For FeP4, E_g = 0.32 eV.

Take the forbidden gap of InAs0.66P0.34 to be 0.7 eV.

The accepted value for the forbidden gap of Zn3P2 is 1.5 eV.

The forbidden gap of OsP2 is 1.2 eV.

How wide is the forbidden gap in Cs2SnP2Se6? It's 2.06 eV.

EuMn2P2 is a semiconductor with a forbidden gap of 0.68 eV.